composition, source, direction of the moments
"NdMnAsO (P4/nmm, at 1.6 K, by neutron diffraction, on a powder)", experimental, in the basal plane
"CeAl3Pd2 (P6/mmm, on a polycrystal)", experimental, in the basal plane
"AlPtU (P-62m, at a low temperature, from the magnetisation, on a single crystal)", experimental, along c